Rb2CuCl2Br2 is a semiconductor with a band gap of approximately 1.88 eV. Take the band gap of Hg3S2Cl2 to be approximately 2.56 eV. Ag6PS5Cl has a 2.01 eV band gap. The band gap of Cs2SnBr4.25Cl1.75 (3.33 eV) is narrower than that of CsPb2Cl5 (4.27 eV). What is the band gap of La5As2S9Cl3? It is 2.87 eV.